The gap in CsNdNb2O7 amounts to approximately 3.64 eV.

Nb3Sb has no gap: it is a metal.

NbTe2 is a metal (E_g = 0 eV).

Take the gap of NaBrO3 to be approximately 4.85 eV.